Laboratory data

composition & method & value [1] \\
\hline
Zn (P63/mmc, hcp, 300 K): B0' from third-order Birch-Murnaghan fit & experiment & 5.6 \\